The conduction band of K₂La₂Ti₃O₁₀ lies around 3.6 eV above its valence band.

KCu₃S₂ is a semiconductor with a bandgap of approximately 1.46 eV.

Consider KCeSe₄, which has a bandgap of 1.59 eV.

What is the bandgap of K₂Sn₂S₈? It is 2.16 eV.

Going from potassium palladium(II) chloride (K₂PdCl₄) to KDP, the bandgap rises from 1.83 eV to 7.0 eV.